Some typical values of the forbidden gap are 4.43 eV for BaGeOS2, 3.32 eV for Cs2ZnGe3S8, 0.25 eV for Pb0.97Ge0.03Se and 1.6 eV for Tl4GeSe4.